Experimental results

formula, source, heat of fusion [kJ/mol]
"AgBr (Fm-3m, at 700 K, by copper-block calorimetry, on a single crystal)", measured, 8.5
"AlSb (F-43m, at 1,327 K, by drop calorimetry)", measured, 82.48
K2CO3 (P63/mmc), measured, 28
C6H6 (Pbca), measured, 9.95
"GaAs (F-43m, at 1,513 K, by drop calorimetry, on crushed crystal fragments)", measured, 105.4
"NbF5 (C2/m, at 348.6 K, from the liquid's and solid's enthalpies)", measured, 12.2
Co (Fm-3m), measured, 16.06
"Cd (P63/mmc, at 594.2 K)", measured, 6.19